In0.8Ga1.2HgSe4 has a band gap of 1.89 eV. The valence and conduction bands of Hg3AsSe4I are separated by around 2.13 eV. Hg0.316Cd0.684Se possesses a band gap of about 1.03 eV. The conduction band of Hg2Cl2 lies 3.5 eV above its valence band.